Reported measurements

formula & method & unit cell \\
\hline
Mo(BrO)2 (Cc, 295 K) & experiment & a = 15.22 Å, b = 3.91 Å, c = 7.71 Å \\
Ba2Mn3Se6O18 (P21/c) & experiment & 15.1 Å³ per atom \\
Cu0.9InMn0.1Te2 (I-42d, 295 K) & experiment & a = 6.21 Å, c = 12.48 Å \\
Ti4.944Si2.832Al0.224 (P63/mcm) & experiment & a = 7.46 Å, c = 5.15 Å \\
CeBiTe (P4/nmm, 298 K) & experiment & a = 4.46 Å, c = 9.47 Å \\
ReCl5 (P21/c, powder, monoclinic, Re2Cl10 dimers, P21/c setting) & experiment & a = 9.2 Å, b = 11.43 Å, c = 11.92 Å \\
ThMnSe3 (Cmcm, 153 K) & experiment & a = 4.03 Å, b = 12.79 Å, c = 9.29 Å \\
MnSiO3 (P-1) & experiment & 11.6 Å³ per atom \\